Reported measurements

compound, source, value [erg/cm2]
"W (Im-3m, (100) face, 77 K): Approximate fracture surface energy of tungsten {100} planes at 77 K, from measured fracture stresses after allowing for plastic relaxation at the crack tip; energy cost per unit area of new surface, positive", measured, 3000